The bandgap in praseodymium scandium oxide amounts to 4.74 eV. The accepted value for the bandgap of NaTePO5 is 3.83 eV. The bandgap in Ba2ZnCu2(SeO)2 amounts to around 2.22 eV. The accepted value for the bandgap of lutetium phosphate (LuPO4) is 8.27 eV.